Thallium selenide iodide possesses a gap of approximately 1.86 eV.

For holmium(III) oxide (Ho2O3), the gap is 5.3 eV.

What is the gap of holmium (Ho)? It has none, as it is a metal.

Another example is holmium chromite, with a gap of 3.29 eV.

The conduction band of holmium sesquisulfide (Ho2S3) lies 2.58 eV above its valence band.

The gap of Ho3GaS6 is approximately 3.03 eV.